CdAg2(PS3)2 exhibits a band gap of 2.49 eV. Eg(silver orthoarsenate (Ag3AsO4)) = 1.55 eV. UAgCu4 is a metal, with no band gap. Ag3AuSe2's band gap is 0.9 eV. For AgIn5Se8, Eg = 1.1 eV. The conduction band of silver tetraiodobismuthate lies 1.72 eV above its valence band.